With a band gap of 3.65 eV, Li₅AlSe₄ is a wide-gap material. The band gap of MnAl₃ is 0 eV, as it is metallic. What is the band gap of UAl₂Si₂? It has none, as it is a metal. Al₁₀V is a metallic conductor, and has no band gap.